CsCdAuS₂ is a wide-gap material whose band gap is about 3.06 eV. The band gap of CsMgI₃ is approximately 4.8 eV. The band gap of CsPbCO₃F is about 4.15 eV. $E_g$(CsHfCuSe₃) = 1.2 eV. For Cs₂PdBr₆, $E_g$ = 1.6 eV. CsSnCl2.7Br0.3 is a semiconductor whose band gap is 2.71 eV. The accepted value for the band gap of CsBr is approximately 7.3 eV. Cs₂ZnGe₃S₈ ($E_g$ = 3.32 eV) is a wide-gap material. Cs₂NaFeCl₆ is a semiconductor with a band gap of approximately 2.07 eV. The band gap in CsPb2Cl3.57Br1.43 amounts to 4.1 eV.